| Material | Bandgap (eV) |
|---|---|
| Pb4(BO3)2SO4 | 3.65 |
| B12As2 | 3.47 |
| Cr5B3 | 0 |
| LuB12 | 0 |
| Re3B | 0 |
| LuRuB2 | 0 |